Ce2TeO2 has a bandgap of about 2.1 eV.

Cerium (Ce) has no bandgap: it is a metal.

What is the bandgap of CePt3Si? It has none, as it is a metal.

Ce5Si3 is metallic, so its bandgap is 0 eV.